| formula | value [1e-3 A^2], lab-measured |
|---|---|
| CoSi (P213): EXAFS Debye-Waller factor (mean-square spread of the distance, thermal plus static) of the first-shell Co-Si pair at room temperature in unsubstituted CoSi, the x = 0 reference of a CoSi1-xGex series; absolute value, +/-0.8 | 5.9 |
| CoSi (P213): EXAFS Debye-Waller factor (mean-square spread of the distance, thermal plus static) of the nearest Co-Co pair at room temperature with 15% of the Si in CoSi replaced by Ge; absolute value, +/-0.2, up from 3.2 in pure CoSi | 4.4 |
| CoSi (P213): EXAFS Debye-Waller factor (mean-square spread of the distance, thermal plus static) of the nearest Co-Co pair at room temperature with 5% of the Si in CoSi replaced by Ge; absolute value, +/-0.3, up from 3.2 in pure CoSi | 3.9 |